How wide is the band gap in NaBiMo1.5W0.5O8? It's around 3.13 eV.

The conduction band of Na0.75Cu0.25In5S8 lies about 1.85 eV above its valence band.

Take the band gap of caesium sodium bismuth chloride to be 3.42 eV.

Take the band gap of sodium iodide (NaI) to be 5.9 eV.

The band gap of Cs2NaVCl6 is around 2.64 eV.

The conduction band of NaSn0.5Fe0.5S2 lies around 1.5 eV above its valence band.

Na8Si46 is a metal, with no band gap.

Sodium antimonate exhibits a band gap of 3.6 eV.

LaN5Si3 is a wide-gap material. Its band gap is 4.5 eV.

For RbTaN2, $E_g$ = 2.5 eV.